BaHgGeSe4
Bandgap: 2.49 eV

Sm(FeGe)2
Bandgap: 0 eV